[measured] Nb3Al (Pm-3n, polycrystal, 1873 K): Solubility limit of Fe in A15 Nb3Al at 1873 K, as a percentage of all atoms (in equilibrium with bcc Nb and Nb2Al; the saturated phase has about 77.8 at.% Nb and 20.3 at.% Al; the Fe site was not determined): value = 1.9 at.% Fe
[measured] SiNi (Pnma): Upper bound on the equilibrium solubility of Fe in orthorhombic NiSi, from the Fe-Ni-Si phase diagram (the solubility does not exceed this value and may be lower): value = 5 at.% Fe
[measured] Co (P63/mmc): Fe content up to which Co keeps ABAB hcp stacking; with more Fe it becomes ABAC double hcp, and above about 4 at.% Fe it is fcc: value = 1 at.% Fe